For YVO4, $E_g$ = 3.7 eV.

For Al10V, the band gap is zero.

SrNb2V2O11 ($E_g$ = 2.01 eV) is a semiconductor.

For Lu0.5Pr0.5VO4, the band gap is around 3.21 eV.